TlInGe₂Se₆ is a semiconductor with a band gap of 2.38 eV. The band gap is 0.88 eV in Tl₂InGaTe₄, against 0.77 eV in AuIn₅Te₈. What is the band gap of CeIrIn₅? It has none, as it is a metal. The band gap in CdIn₂S₄ amounts to around 2.28 eV. In₂Te₃ is a semiconductor whose band gap is about 1.0 eV. How wide is the band gap in Ga0.2In0.8Sb? It's 0.23 eV. In is metallic, so its band gap is 0 eV. The band gap in CsSnIBr₂ amounts to around 1.65 eV. For Ag0.65Bi0.45I2, the band gap is around 1.5 eV.